How wide is the band gap in CuInS2? It's 1.53 eV. Nd2SO2 is known to have a band gap of about 4.28 eV. The band gap in Sn2S3 amounts to 1.1 eV. Ce4Si3S12 has a 2.38 eV band gap. E_g(Er2S3) = 2.58 eV. How wide is the band gap in Hf3Co(CuS4)2? It's about 0.22 eV.